Y3Pt4Ge13 has no band gap: it is a metal.

Zr5Pt3 has no band gap: it is a metal.